Cs2Mo12Se14 is metallic, so its band gap is 0 eV.

HgCr2Se4 and CsCdDySe3 have band gaps of 0.84 and 2.57 eV, respectively.

The conduction band of ScV0.3P0.7O4 lies about 3.94 eV above its valence band.

Eg(ScCuCa0.03O2) = 3.9 eV.

How wide is the band gap in Ba2ScTaO6? It's approximately 4.66 eV.